The band gap of Cd0.2995Hg0.7005Te (0.23 eV) is narrower than that of copper cadmium tin selenide (0.94 eV).